For Gd2InSbO7, E_g = 2.9 eV. InN is characterized by a band gap of 0.7 eV. The band gap of TmIn3 is 0 eV, as it is metallic. Al1.04In0.96P2 is characterized by a band gap of 2.3 eV.